Mn3C (Pnma, 1273 K): Gibbs energy of formation at 1273 K of (Mn,Fe)3C cementite from fcc Mn, fcc Fe and graphite, at the Fe3C end (all Mn replaced by Fe), against -35,790 with no Fe; negative is stable, and the two carbides mix essentially ideally in between | experimental | value -2760 J per mol of (Mn,Fe)3C